Reported measurements

According to lab measurements, RhSnU (P-62m, roughly) has a Curie temperature of 16 K.
In the laboratory, Mn(CrS2)2 (Fd-3m, roughly, on a single crystal) shows a Curie temperature of 65 K.
In the laboratory, Ca2FeReO6 (P21/c, by thermogravimetry, on a polycrystal) shows a Curie temperature of 539 K.
In the laboratory, UCoGe (Pnma, of the U moments, by electrical resistivity, on a single crystal, for U) shows a Curie temperature of 2.8 K.
In the laboratory, CeNi4Mn (F-43m, roughly, of the Mn moments, by magnetisation measurements, for Mn) shows a Curie temperature of 140 K.
According to lab measurements, Nd2NaRuO6 (P21/c, roughly, of the Nd moments, with Ru ordering antiferromagnetically at the same temperature, by neutron diffraction, on a powder, for Nd) has a Curie temperature of 14 K.
In the laboratory, LaCo13 (Fm-3c) shows a Curie temperature of 1318 K.
According to lab measurements, UTeAs (I4/mmm, by magnetic measurements, on powders and single crystals) has a Curie temperature of 66 K.